Another example is MgSn(OH)₆, with a bandgap of 4.09 eV. The valence and conduction bands of C₄H₁₉Cs₁₉Hg₇N₄Se₁₉ are separated by around 2.1 eV. CeRuSiH has a bandgap of 0 eV. It is a metal. SrAlSiH (E_g = 0.63 eV) is a semiconductor. For Ba1.8H2.6I, E_g = 3.1 eV. What is the bandgap of EuH₂? It is approximately 1.85 eV.